With a bandgap of 2.83 eV, Cs3Sb0.96Bi1.04Cl9 is a semiconductor.

What is the bandgap of Cr3Ru? It has none, as it is a metal.